How wide is the gap in Cu₂EuGeS₄? It's 2.32 eV. Cu₂BaSiSe₄ has a gap of 2.62 eV. With a gap of 2.15 eV, CsCuTeS₃ is a semiconductor. K₂Cu₂GeS₄'s gap is 2.3 eV. Cu0.2Ag0.8InTe2 has a 0.93 eV gap. Ba3Sc1.5In0.5O5Cu2S2 has a gap of 2.8 eV. Cu₃ScS₃ has a 1.86 eV gap. The gap in CuAlGaO₄ amounts to 1.87 eV. Cu2.95SbSe4 exhibits a gap of 0.29 eV. Cu₂CeSe₃ is a narrow-gap material whose gap is 0.22 eV.